Reported measurements

- LaMn7O12 (C2/m, powder, 295 K): highest zone-centre phonon (lab-measured) 644.2 cm⁻¹
- BaTiO3 (R3m): highest zone-centre phonon (lab-measured) 522 cm⁻¹
- Rb2ReF6 (P-3m1, 295 K): highest zone-centre phonon (lab-measured) 616 cm⁻¹
- CuSbS2 (Pnma, film, orthorhombic chalcostibite): highest zone-centre phonon (lab-measured) 332 cm⁻¹
- Cs2PdBr6 (Fm-3m, powder): highest zone-centre phonon (lab-measured) 255 cm⁻¹
- Ga4Se3S (P-6m2, 300 K): highest zone-centre phonon (lab-measured) 324.9 cm⁻¹
- BaO2 (I4/mmm, powder): highest zone-centre phonon (lab-measured) 843 cm⁻¹
- SrZn2P2 (P-3m1, film): highest zone-centre phonon (lab-measured) 313 cm⁻¹
- Ba3.5Ru(CN)3 (P63): highest zone-centre phonon (lab-measured) 1592 cm⁻¹
- CoFe2O4 (Fd-3m, powder, inverse spinel): highest zone-centre phonon (lab-measured) 690 cm⁻¹
- GaP (F-43m, zinc blende, 300 K): highest zone-centre phonon (lab-measured) 367.3 cm⁻¹
- MnPS3 (C2/m, monoclinic layered, 300 K): highest zone-centre phonon (lab-measured) 581 cm⁻¹
- CuCl (F-43m, 4.2 K): highest zone-centre phonon (lab-measured) 166 cm⁻¹
- Al5C3N (P63mc, powder): highest zone-centre phonon (lab-measured) 855 cm⁻¹
- GeCo2O4 (Fd-3m, ceramic, cubic normal spinel, 300 K): highest zone-centre phonon (lab-measured) 760 cm⁻¹
- Co3(SnS)2 (R-3m): highest zone-centre phonon (lab-measured) 385.1 cm⁻¹
- NdOF (R-3m, powder, 1.7 K): highest zone-centre phonon (lab-measured) 431.6 cm⁻¹
- Sr2TiO4 (I4/mmm, powder): highest zone-centre phonon (lab-measured) 578 cm⁻¹
- CdS (F-43m, film, 4.1 nm, 100 K): highest zone-centre phonon (lab-measured) 246 cm⁻¹
- GeO2 (P3221, powder): highest zone-centre phonon (lab-measured) 960 cm⁻¹
- Cu3TeS3Cl (R3m, powder): highest zone-centre phonon (lab-measured) 359 cm⁻¹
- Bi2Te3 (R-3m, film, trigonal layered (quintuple layers)): highest zone-centre phonon (lab-measured) 132 cm⁻¹
- CdFe2O4 (Fd-3m, powder): highest zone-centre phonon (lab-measured) 644 cm⁻¹
- C2H6O6 (P21/c, 295 K): highest zone-centre phonon (lab-measured) 3498 cm⁻¹
- CsLiMoO4 (F-43m): highest zone-centre phonon (lab-measured) 925 cm⁻¹
- Bi2Te3 (R-3m, film): highest zone-centre phonon (lab-measured) 133.5 cm⁻¹
- InSe (R3m, gamma (layered)): highest zone-centre phonon (lab-measured) 227 cm⁻¹
- SrC2 (I4/mmm): highest zone-centre phonon (lab-measured) 1852 cm⁻¹
- HfSiO4 (I41/amd): highest zone-centre phonon (lab-measured) 1018 cm⁻¹
- ErPO4 (I41/amd, 295 K): highest zone-centre phonon (lab-measured) 1060 cm⁻¹
- Y2O3 (Ia-3, powder): highest zone-centre phonon (lab-measured) 592 cm⁻¹
- Dy2O3 (Ia-3, powder): highest zone-centre phonon (lab-measured) 589 cm⁻¹